The gap of Sr2NiWO6 is 3.17 eV.

WO3 has a 2.7 eV gap.

NaBiMoWO8 is characterized by a gap of around 3.24 eV.

Ba0.75Sr1.25ZnWO6 possesses a gap of approximately 3.58 eV.

What is the gap of OsW2? It has none, as it is a metal.

It takes 2.3 eV to lift an electron across the gap of CuWO4.

The gap of Pb2WO5 (C2/m) is about 3.9 eV.

The conduction band of V2O5 lies 2.24 eV above its valence band.

The conduction band of KV3O8 lies around 1.91 eV above its valence band.

For PrVO4, $E_g$ = 3.06 eV.